Experiment gives ErNiO3 (P21/c) a unit cell of 10.5 Å³ per atom.
Experiments find that Be2PN3 (Cmc21, powder) has a unit cell of a = 8.46 Å, b = 4.88 Å, c = 4.57 Å.
Experiments find that C8H9 (P-1, 173 K) has a unit cell of 9.3 Å³ per atom.
Experiment gives CePt3B0.4Si0.6 (P4mm, tetragonal CePt3B type) a unit cell of a = 4.07 Å, c = 5.29 Å.